Laboratory data

## Mn3Ge (Pm-3m): Net saturation magnetic moment per Mn atom in the ferromagnetic state reported for bulk cubic L1₂ (Cu3Au-type) Mn3Ge made at high pressure
Experimental results
value: 0.87 muB per Mn atom

## FeCo (Pm-3m, 4.2 K): Size of the magnetic moment of a dilute Mn atom in bcc Fe-Co, in the high-moment state found for hosts with at least about 8.4 electrons per atom (equiatomic FeCo has 8.5), deduced from saturation magnetization and 55Mn NMR at 4.2 K
Experimental results
value: 3 muB per Mn atom